As measured, Mn2FeReO6 (P21/c, powder, for Mn, 1.5 K) is found to have an ordered moment of 3.84 μB.
As measured, KFeS2 (C2/c, powder, for Fe) is found to have an ordered moment of 2.43 μB.
As measured, FeSO4F (C2/c, powder, for Fe, 2 K) is found to have an ordered moment of 4.32 μB.
Mn2Au (I4/mmm, powder, tetragonal I4/mmm, for Mn) was studied experimentally, and its ordered moment equals 4 μB.
As measured, Co1.1Rh1.9O4 (Fd-3m, for Co, 4 K) is found to have an ordered moment of 3.11 μB.
As measured, YCo5 (P6/mmm, for Co) is found to have an ordered moment of 1.72 μB.
As measured, HoFeO3 (Pnma, powder, for Ho, 1.25 K) is found to have an ordered moment of 7.5 μB.
As measured, Mn3Sn2 (Pnma, powder, for Mn) is found to have an ordered moment of 2.3 μB.